FeAs has no gap: it is a metal. What is the gap of Cs2FeAgCl6? It is 1.55 eV. For BaFe4As12, the gap is zero. Take the gap of Bi2Fe4O9 to be approximately 2.1 eV.